Table 7. Band gap of some solids
Material	Eg (eV)
Li0.016Ni0.984O	3.85
UGa5Ni	0
Ni21Zr8	0
LaNiC2	0
Sn0.97Ni0.03O2	3.76
NiSi	0
InNi3	0
Li2NiSn3S8	1.35
HoNi0.92Sb	0.15
Ni3N	0